Laboratory data

Cd0.96Ga0.04O (Fm-3m, film) was studied experimentally, and its unit cell equals a = 4.688 Å.